Gap
- InTl: 0 eV
- InSn: 0 eV
- Ga0.6In1.4Se3: 2.09 eV
- ZnIn2Te4: 1.4 eV
- Ag2In2SiSe6: 1.68 eV
- In2Se3 (R3m): 1.35 eV